When Na4Al3Ge3BrO12 (P-43n) is measured, the unit cell is a = 9.095 Å, 16.35 Å³ per atom.
When MnCoNi (Fm-3m) is measured, the unit cell is a = 3.6 Å.
When C15H19IN2O4S2 (P1, 193 K) is measured, the unit cell is 10.76 Å³ per atom.
Researchers measured Na4GeH28Se4O14 (C2) and found that its unit cell is 10.98 Å³ per atom.
Researchers measured KLiC2 (Pmmn) and found that its unit cell is a = 4.159 Å.
Researchers measured VCr2C2 (Cmcm) and found that its unit cell is a = 2.854 Å, b = 9.284 Å, c = 6.999 Å, 9.27 Å³ per atom.
Researchers measured NbSe2 (P63/mmc) and found that its unit cell is a = 3.442 Å, c = 12.54 Å, 21.44 Å³ per atom.
Researchers measured CsCdF3 (Pm-3m) and found that its unit cell is a = 4.47 Å.
Researchers measured Bi0.9Sb0.1 (R-3m, rhombohedral A7, hexagonal-axes setting, 300 K) and found that its unit cell is a = 4.51 Å, c = 11.78 Å.
Researchers measured Li7N2I (F-43m, powder) and found that its unit cell is a = 10.385 Å.
When Ce2Fe2S2O3 (I4/mmm, powder) is measured, the unit cell is c = 17.652 Å.
Researchers measured Sr2ErRuO6 (P21/c) and found that its unit cell is 13.48 Å³ per atom.
Researchers measured ScCo (Pm-3m) and found that its unit cell is a = 3.145 Å, 15.55 Å³ per atom.
Researchers measured BaHoFe2O5 (Pmma) and found that its unit cell is a = 8.032 Å, b = 3.836 Å, c = 7.522 Å, 12.87 Å³ per atom.
When TaAlNi2 (Fm-3m) is measured, the unit cell is a = 5.96 Å.
When CH4ON4 (P-1, 100 K) is measured, the unit cell is 8.93 Å³ per atom.
Researchers measured Yb2InGe2 (P4/mbm, 120 K) and found that its unit cell is a = 7.199 Å, c = 4.303 Å, 22.30 Å³ per atom.
When C11H9N3O (P-1, 120 K) is measured, the unit cell is 9.57 Å³ per atom.
When TiNI (Pmmn) is measured, the unit cell is a = 3.941 Å, b = 3.515 Å, c = 8.955 Å.
When SnPd3 (P4/mmm) is measured, the unit cell is a = 4.07 Å, c = 3.72 Å, 15.41 Å³ per atom.
When Cs2NaAmCl6 (Fm-3m, powder) is measured, the unit cell is a = 10.855 Å.
When Li6Br3N (Fm-3m) is measured, the unit cell is a = 8.895 Å, 17.59 Å³ per atom.
When KGdMo2O8 (Pbcn, 293 K) is measured, the unit cell is a = 5.115 Å, b = 18.086 Å, c = 8.046 Å, 15.51 Å³ per atom.
When Hg2PO3F (Ibam, 298 K) is measured, the unit cell is a = 9.406 Å, b = 12.145 Å, c = 8.567 Å, 17.48 Å³ per atom.
Researchers measured K3Mg20In14 (Pm-3m, 293 K) and found that its unit cell is a = 9.769 Å, 25.20 Å³ per atom.
When ThCrB4 (Pbam) is measured, the unit cell is a = 6.058 Å, b = 11.712 Å, c = 3.64 Å.
Researchers measured GdNi2B2C (I4/mmm) and found that its unit cell is a = 3.575 Å, c = 10.354 Å.
Researchers measured C (P63/mmc) and found that its unit cell is a = 2.464 Å, c = 6.711 Å, 8.82 Å³ per atom.
When Ba3Sn2S7 (P21/c) is measured, the unit cell is 28.70 Å³ per atom.
When Sc0.51Ta0.49N (Fm-3m, film) is measured, the unit cell is a = 4.395 Å.
When Ba0.4Sr0.6MnO3 (P63/mmc, 4H hexagonal perovskite, 300 K) is measured, the unit cell is a = 5.532 Å, c = 9.132 Å.
When CsErZnTe3 (Cmcm, 153 K) is measured, the unit cell is a = 4.36 Å, b = 16.706 Å, c = 11.534 Å, 35.01 Å³ per atom.